Task: give the experimental result for OsPt3 (Fm-3m).
Answer: unit cell a = 3.902 Å